CsBa2GeS4Cl has a 3.33 eV bandgap.

Co2MnGe is a metallic conductor, and has no bandgap.

Tl2Ge2Se5 exhibits a bandgap of 2.0 eV.

Ta2Ge has no bandgap: it is a metal.

For Co2Ge3Te3, the bandgap is approximately 0.77 eV.

The bandgap of UCo2Ge2 is 0 eV, as it is metallic.

NaBa4Ge3S10Cl has a 3.49 eV bandgap.

For LaAlGe, the bandgap is zero.

Consider K2Ag2GeSe4, which has a bandgap of 2.0 eV.

The bandgap of Na2In2GeS6 is around 3.17 eV.